| Material | Eg (eV) |
|---|---|
| La3Ir4Sn13 | 0 |
| LaS0.108Se0.892F | 2.23 |
| LiLa3GeS7 | 3.02 |
| lanthanum manganese oxide | 1.1 |
| La4InSbS9 | 2.07 |
| La3Sb4Au3 | 0.15 |